| Crystal | $E_g$ (eV) |
|---|---|
| Sr2GeSe4 | 2.0 |
| germanium(II) iodide (GeI2) | 2.59 |
| Hg2GeSe4 | 1.17 |
| molybdenum digermanide (MoGe2) | 0 |